Measured properties

ZnS (P63mc) by measurement -> elastic constant C33 140.8 GPa
PtSe2 (P-3m1, film, layered) by measurement -> elastic constant C33 31.8 GPa
Fe0.99Mg0.01CO3 (R-3c) by measurement -> elastic constant C33 125 GPa
Si3N4 (P63/m) by measurement -> elastic constant C33 574 GPa
Fe2O3 (R-3c, 298 K) by measurement -> elastic constant C33 299.2 GPa
Te (P3121) by measurement -> elastic constant C33 71.7 GPa
Co2SiO4 (Pnma) by measurement -> elastic constant C33 307.8 GPa
Ca3TaGa3Si2O14 (P321, 296 K) by measurement -> elastic constant C33 227.3 GPa